Eg(Ag2BaSiSe4) = 1.83 eV.

The accepted value for the band gap of Sn2SbSe2I3 is around 1.22 eV.

SrCdSnSe4 has a band gap of around 1.54 eV.

RbHfCuSe3 has a 1.2 eV band gap.

What is the band gap of YSe? It has none, as it is a metal.

The valence and conduction bands of Ga2Se1.2Te1.8 are separated by 1.3 eV.